- C9H12NO2 (P1, 173 K): unit cell (measured) 9.24 Å³ per atom